The band gap in SrIn2O4 amounts to around 3.6 eV.

Ga0.4In1.6Se3 is characterized by a band gap of approximately 2.04 eV.

Another example is Ga0.917In0.083As0.079Sb0.921, with a band gap of 0.62 eV.

The band gap of BaIn2Se4 is 2.62 eV.